BaHfN2 is a semiconductor whose band gap is 2.17 eV. E_g(hafnium dioxide) = 5.8 eV. The band gap in C14H10 amounts to 3.9 eV. For C4H10N2O4, E_g = 5.1 eV. Rubidium hydride (E_g = 4.91 eV) is a wide-gap material. BiB2O4(OH) (E_g = 4.28 eV) is a wide-gap material. For aluminum hydride (AlH3), E_g = 3.72 eV. KH3(SeO3)2's band gap is 4.88 eV. K2HC3N3O3 has a wider band gap (4.94 eV) than SiHO0.14 (2.47 eV).